formula, source, unit cell
HCNO (C2/c), measured, 9.8 Å³ per atom
Na3CrF6 (P21/c), measured, 12.4 Å³ per atom
"NaScGe2O6 (C2/c, 293 K)", measured, 12.4 Å³ per atom
K3UF7 (I41/a), measured, "a = 9.22 Å, c = 18.34 Å, 17.7 Å³ per atom"
"CuGaTe2 (I-42d, powder)", measured, "a = 5.99 Å, c = 12 Å"
Tl2SiSe3 (P-1), measured, "a = 6.88 Å, b = 6.87 Å, c = 8.73 Å"
"C10H12N2O3 (P1, 298 K)", measured, 10.5 Å³ per atom
"CsUCuSe3 (Cmcm, 153 K)", measured, b = 15.79 Å
Gd5AgS8 (I-43d), measured, a = 8.38 Å
CuB2O4 (I-42d), measured, "a = 11.51 Å, c = 5.64 Å, 8.9 Å³ per atom"
CeRu2P2 (I4/mmm), measured, "a = 4.04 Å, c = 10.13 Å"
Mg32Si16O63 (P1), measured, 10.5 Å³ per atom